| formula | unit cell, experimental |
|---|---|
| HoPdBi (F-43m, powder, half-Heusler, MgAgAs-type) | a = 6.61 Å |
| Zn2SiH2O5 (Imm2) | a = 8.388 Å, b = 10.718 Å, c = 5.131 Å, 11.53 Å³ per atom |
| La6UO12 (R-3) | a = 10.468 Å, c = 9.982 Å, 16.62 Å³ per atom |
| C13H10NO2S2 (C2/c, 293 K) | 11.32 Å³ per atom |